The valence and conduction bands of CH₆BF₄N₃ are separated by 6.42 eV.

For magnesium fluoride, Eg = 12.2 eV.

LaS0.108Se0.892F has a 2.23 eV band gap.

Rubidium calcium trifluoride has a 10.9 eV band gap.

Take the band gap of LaS0.813Se0.187F to be approximately 2.53 eV.

It takes 2.2 eV to lift an electron across the band gap of LaSeF (P4/nmm).